Consider CsHfCuS₃, which has a bandgap of approximately 1.7 eV. The accepted value for the bandgap of CuTa₂O₆ is 2.4 eV.